KSnAsS5 is a semiconductor with a bandgap of about 2.11 eV. U3Ni3Sn4 has a bandgap of 0 eV. It is a metal. It takes around 1.73 eV to lift an electron across the bandgap of tin hexaselenohypodiphosphate. TlSn2I5 has a bandgap of approximately 2.14 eV. With a bandgap of around 3.06 eV, Sr2SnS3F2 is a wide-gap material. The bandgap in CsSnBr0.99Cl2.01 amounts to around 2.42 eV. For Cs2HgSn3S8, the bandgap is about 2.72 eV. SnS1.76Se0.24 has a bandgap of 1.95 eV. Sn3Th is a metal (Eg = 0 eV). Au5Sn is a metallic conductor, and has no bandgap.